Metallic silver has no band gap: it is a metal. AgMnO2 is a semiconductor with a band gap of about 1.43 eV. Silver(II) fluoride (AgF2) exhibits a band gap of about 2.2 eV. What is the band gap of AgTlTe2? It is 0.6 eV.